The bandgap of SnS1.6Se0.4 is approximately 1.9 eV. The bandgap in GeSe amounts to 1.16 eV. The bandgap of Zr2SeC is 0 eV, as it is metallic. The bandgap in NaSc(SeO3)2 amounts to 5.5 eV.